The accepted value for the band gap of CsHgSbSe3 is approximately 1.65 eV.

What is the band gap of Cs2AgSbBr6? It is around 1.64 eV.

CsSbS6 is characterized by a band gap of around 2.25 eV.

Take the band gap of CsNdNb2O7 to be 3.64 eV.

Cs2InAgBr6 is characterized by a band gap of about 2.36 eV.

CsOs2O6 is a metal ($E_g$ = 0 eV).